| Compound | Band gap (eV) |
|---|---|
| GeLaPt | 0 |
| GeHfIr | 0 |
| CuSm₃GeS₇ | 2.29 |
| Y6Ge2.5S14 | 1.71 |